Bi2ClIO2's bandgap is about 1.86 eV. Bi12O15Cl6 has a bandgap of about 2.54 eV.